H2 has a 15.0 eV band gap. C16H22Br6F2N2Sn (E_g = 2.58 eV) is a semiconductor. The accepted value for the band gap of C7H8N2O2 is 2.49 eV. Another example is Ba1.724H2.447Cl, with a band gap of about 3.1 eV. It takes about 1.85 eV to lift an electron across the band gap of EuH2. For RbH, E_g = 4.91 eV. GdBrH2 is characterized by a band gap of 2.66 eV. C16H24Cl4CuN2 (E_g = 2.53 eV) is a semiconductor. InOOH is known to have a band gap of 3.7 eV. What is the band gap of Ni(HO)2? It is around 3.5 eV.